CuAl0.5Ga0.5Se2
Band-gap energy: 2.21 eV

ZrAl
Band-gap energy: 0 eV

VAl₃
Band-gap energy: 0 eV

AlPtU
Band-gap energy: 0 eV